Values from experiment

TiSi2 (Fddd) by measurement -> transverse speed of sound 5.345 km/s
SrCuSb (P63/mmc, polycrystal, 295 K) by measurement -> transverse speed of sound 2.5 km/s
CaH4SO6 (C2/c, from the elastic moduli and density) by measurement -> transverse speed of sound 2.58 km/s
Mg3Sb2 (P-3m1) by measurement -> transverse speed of sound 1.98 km/s
BaSO4 (Pnma, 295 K) by measurement -> transverse speed of sound 2.258 km/s
KCl (Fm-3m, from the shear modulus and density) by measurement -> transverse speed of sound 2.17 km/s
K8Zn15.5Cu2.5Sb28 (Pm-3n, ceramic, 94.2% dense, type-I clathrate, cubic) by measurement -> transverse speed of sound 1.943 km/s
CuGaTe2 (I-42d, by ultrasonic pulses) by measurement -> transverse speed of sound 2.12 km/s